The band gap is 0 eV for Ce7Ni3, 0.13 eV for CeFe4P12, 0 eV for CeRu3Si2 and 0 eV for CeIr2.